Laboratory data

Al2GaN3 (P63mc, at 632.8 nm, in the basal plane) | lab-measured | refractive index 2.176
AgNO3 (Pbca, powder, at 589 nm, middle principal value) | lab-measured | refractive index 1.741
KTa0.65Nb0.35O3 (Pm-3m, at 1539 nm) | lab-measured | refractive index 2.1855
BaTiSe3 (P63/mmc, at 10000 nm, along c) | lab-measured | refractive index 4.1
LiClO7H6 (P63mc, powder, at 589 nm, in the basal plane) | lab-measured | refractive index 1.482
NaMgF3 (Pnma, at 589 nm, 298 K) | lab-measured | refractive index 1.364
SrSO4 (Pnma, at 589 nm, middle principal value) | lab-measured | refractive index 1.624
CsCoCl3 (P63/mmc, at 589 nm, along c) | lab-measured | refractive index 1.772
SrSO4 (Pnma, at 589 nm, least principal value) | lab-measured | refractive index 1.622
Zn1.002Te0.970Sb0.028 (F-43m, film) | lab-measured | refractive index 2.81
Li3PO4 (Pnma, powder, at 589 nm, middle principal value) | lab-measured | refractive index 1.556
Zn2PHO5 (P-1, at 589 nm, greatest principal value) | lab-measured | refractive index 1.713
LiCl (Fm-3m, at 589 nm) | lab-measured | refractive index 1.663
ThO2 (Fm-3m, at 589.3 nm) | lab-measured | refractive index 2.105
Mg0.9952Cr0.0048MoO4 (C2/m, at 956 nm, middle principal value) | lab-measured | refractive index 1.787
BaCr0.93S0.07O4 (Pnma, at 589 nm, least principal value) | lab-measured | refractive index 1.952
SnS2 (P-3m1, film, 20 nm, at 1800 nm, in the basal plane) | lab-measured | refractive index 2.6537
Li2SO4 (P21/c, at 589 nm) | lab-measured | refractive index 1.465
BaCl2 (Pnma, powder, at 589 nm, least principal value) | lab-measured | refractive index 1.73
Ba2Ti(SiO4)2 (P4bm, at 852.11 nm, in the basal plane) | lab-measured | refractive index 1.7577
Be2SiO4 (R-3, powder, at 589 nm, in the basal plane) | lab-measured | refractive index 1.653
SiC (P63mc, at 651 nm, along c, 300 K) | lab-measured | refractive index 2.6892
AlOOH (Pnma, powder, at 589 nm, least principal value) | lab-measured | refractive index 1.7
KIO3 (P1, at 589.3 nm, greatest principal value) | lab-measured | refractive index 1.8358
Ca0.979Zn0.917Mg0.067Fe0.034Mn0.003C2O6 (R-3, at 589 nm, along c) | lab-measured | refractive index 1.55
NaZnF3 (Pnma, powder, at 589 nm) | lab-measured | refractive index 1.44
TlGaSe2 (C2/c, at 1100 nm, in the basal plane, 300 K) | lab-measured | refractive index 2.82
SiC (P63mc, at 601.6 nm, in the basal plane, 300 K) | lab-measured | refractive index 2.6295
CaCO3 (Pnma, powder, at 589 nm, middle principal value) | lab-measured | refractive index 1.68
MnHO2 (P21/c, at 671 nm, least principal value) | lab-measured | refractive index 2.25
SnS2 (P-3m1, film, 20 nm, at 600 nm, in the basal plane) | lab-measured | refractive index 2.8674